KBiSe2 (alloy) is characterized by a forbidden gap of 0.84 eV. TbV2BiO8 exhibits a forbidden gap of 2.62 eV.